| formula | unit cell, experimental |
|---|---|
| K2NaRhF6 (Fm-3m) | a = 8.362 Å, 14.62 Å³ per atom |
| SmMgTl (P-62m) | a = 7.603 Å, c = 4.659 Å |
| Nb0.2Ta0.8Se2 (P63/mmc) | a = 3.443 Å, c = 12.55 Å |
| PH7C3O5 (P21/c, 296 K) | 9.56 Å³ per atom |
| Ce2PdGe6 (Cmce) | a = 8.355 Å, b = 8.177 Å, c = 22.027 Å |
| PbSeO3 (P21/m) | a = 4.544 Å, b = 5.514 Å, c = 6.634 Å |
| K3TiO4F3 (Cmc21) | a = 9.307 Å, b = 8.297 Å, c = 8.879 Å, 15.58 Å³ per atom |
| PbO (P4/nmm, powder, tetragonal alpha, 300 K) | a = 5.625 Å, c = 5.026 Å |
| C4H5O5N3 (P21/c, 293 K) | 9.98 Å³ per atom |
| Tb3Fe0.1Ga1.6S7 (P63) | a = 9.669 Å, c = 6.08 Å |
| HfAl1.24Zn1.76 (Pm-3m) | a = 4.039 Å |
| Nb6C5 (C2/m) | 12.00 Å³ per atom |